Band gap
- AsP: 0.23 eV
- GaP0.2As0.8: 1.65 eV
- Ga2.25As0.75Se2.25: 1.7 eV
- As₂O₃: 4.0 eV